Measured properties

Experiments find that SrSi2 (P4132) has a hole mass of 0.154 m_e.
Experiments find that GaSe (P63mc, 6-layer polytype, film, 1 layer, in the basal plane, 100 K) has a hole mass of 1.56 m_e.
Experiment gives SnSe (Pnma, orthorhombic Pnma (low-temperature phase), along b, 20 K) a hole mass of 0.21 m_e.
Experiments find that Te (P3121, along c) has a hole mass of 0.22 m_e.
Experiment gives CaAgSb (Pnma, polycrystal, 323 K) a hole mass of 0.5 m_e.
Experiments find that YbMg2Bi2 (P-3m1) has a hole mass of 0.54 m_e.
Experiment gives CaMg2Bi2 (P-3m1) a hole mass of 0.46 m_e.
Experiment gives WS2 (P63/mmc, monolayer, single layer, 110 K) a hole mass of 0.4 m_e.
Experiment gives Pb0.72Sn0.28Se (Fm-3m, 4.2 K) a hole mass of 0.042 m_e.
Experiment gives GaAs (F-43m, heavy holes) a hole mass of 0.51 m_e.
Experiments find that Bi2O2Se (I4/mmm, transverse) has a hole mass of 0.3 m_e.
Experiments find that BiCuSeO (P4/nmm, powder) has a hole mass of 0.6 m_e.
Experiment gives SnSe (Pnma, orthorhombic layered, along c, 77 K) a hole mass of 0.24 m_e.
Experiments find that Pb0.95Sn0.05Se (Fm-3m, transverse, 4.2 K) has a hole mass of 0.022 m_e.
Experiment gives SrZn2Sb2 (P-3m1, powder, 300 K) a hole mass of 0.56 m_e.
Experiment gives Ge (Fd-3m, light holes) a hole mass of 0.044 m_e.
Experiments find that YbB6 (Pm-3m, transverse, 30 K) has a hole mass of 0.12 m_e.
Experiment gives Pb0.7Sn0.3Se (Fm-3m, 4.2 K) a hole mass of 0.056 m_e.